| Compound | Band-gap energy (eV) |
|---|---|
| MnGa4 | 0 |
| In0.82Ga0.18As | 0.54 |
| TiGa3 | 0 |
| zinc selenogallate | 2.2 |
| Cu0.735Ga0.71Ge0.285S2 | 2.11 |
| GaZr2 | 0 |